Band gap
- Pb2Pd: 0 eV
- dipotassium tetrabromopalladate: 1.82 eV
- GePdYb: 0 eV
- Cu3Pd: 0 eV